The band gap is 3.21 eV in Zn2NCl, against 1.8 eV in Hf3N4.

How wide is the band gap in NaH4C3N3O4? It's about 5.06 eV.

It takes around 0.81 eV to lift an electron across the band gap of C28H20F4N6.

How wide is the band gap in Ca2BN2Cl? It's 3.99 eV.

LaPtBN is metallic, so its band gap is 0 eV.